Experiment gives AgSbO3 (R-3, at room temperature, by spectroscopic ellipsometry, on a pressed pellet) an optical gap of 2.5 eV. Experiments find that Tl2Hg3Se4 (C2/c, at an unstated temperature) has an optical gap of 1.57 eV.